Eg(PdS) = 1.6 eV.

For CdAlInS4, Eg = 3.2 eV.

Eg(Cs2Ga2S5) = 2.91 eV.

SnMo6S6Se2 has a bandgap of 0 eV. It is a metal.

AgHgAsS3 is known to have a bandgap of around 1.9 eV.

Ga4SnS7 is characterized by a bandgap of around 3.1 eV.

K2TiCu2S4 is a semiconductor whose bandgap is 2.04 eV.

Gd2S3 exhibits a bandgap of 2.55 eV.

SnS0.1Se0.9 possesses a bandgap of 0.86 eV.

With a bandgap of 1.09 eV, CuInS0.8Se1.2 is a semiconductor.